Laboratory data

Yb2Ir2O7 (Fd-3m, powder, pyrochlore, 295 K) by measurement -> unit cell a = 10.111 Å
Cs3AlF6 (C2/m, 300 K) by measurement -> unit cell a = 11.274 Å, b = 19.502 Å, c = 11.325 Å
CuAl2O4 (Fd-3m, powder, 300 K) by measurement -> unit cell a = 8.077 Å
Mo3Ir (Pm-3n) by measurement -> unit cell a = 4.97 Å
CaWO4 (I41/a, 295 K) by measurement -> unit cell a = 5.24 Å, c = 11.362 Å
C6H4O7N2 (P21/c, 200 K) by measurement -> unit cell 9.95 Å³ per atom
Hf2Ti3N5 (Fm-3m) by measurement -> unit cell a = 4.37 Å
La2W2O9 (P-1, powder) by measurement -> unit cell a = 7.249 Å, b = 7.288 Å, c = 7.043 Å